Take the band gap of ZrIrSb to be 1.9 eV.

The band gap in ZnCaOS amounts to 3.7 eV.

The accepted value for the band gap of ZnSc2S2.8Se1.2 is around 1.83 eV.

K2Zn3Se4 is characterized by a band gap of approximately 3.0 eV.

ZnMoO4 has a 3.22 eV band gap.

Na2ZnSnS4's band gap is 3.1 eV.